The energy gap of SrIrO₃ is 0 eV, as it is metallic. Manganese(II) oxide (MnO) is a wide-gap material with an energy gap of 3.6 eV. BiOIO₃ is a wide-gap material. Its energy gap is 3.2 eV. For gadolinium aluminate (GdAlO₃), the energy gap is around 7.08 eV. Ti0.95Zr0.05O2 is a semiconductor with an energy gap of 2.81 eV. Pb₂VO₂(SeO₃)₂Cl is a semiconductor whose energy gap is 2.41 eV. Lu0.5Pr0.5VO4 and Si₃(BiO₃)₄ have energy gaps of 3.21 and 4.35 eV, respectively. How wide is the energy gap in Na₂Nb₄O₁₁? It's 3.6 eV. Neodymium orthochromite (NdCrO₃) (Eg = 3.1 eV) is a wide-gap material.